VH0.5
Energy gap: 0 eV

LaH2
Energy gap: 0 eV